Band gap
- LiZnN: 1.98 eV
- BaMg3SiN4: 4.0 eV
- BaSrTa2(NO2)2: 1.95 eV
- Nb3Al2N: 0 eV
- ThNCl: 3.79 eV
- Mn2As4H32S16N8: 2.31 eV
- NiC2(SN)2: 2.5 eV
- Na3Sb: 1.1 eV
- NaNbO3: 3.4 eV
- NaIn5S8: 2.4 eV